The valence and conduction bands of In(PO3)3 are separated by 5.6 eV. The accepted value for the bandgap of InTe is 0.22 eV. PrAg2In is metallic, so its bandgap is 0 eV. Bi3In5 has a bandgap of 0 eV. It is a metal.